Table 9. Gap of some solids
Material	Eg (eV)
CaBi2Nb2O9	3.46
LaHfO2N	3.35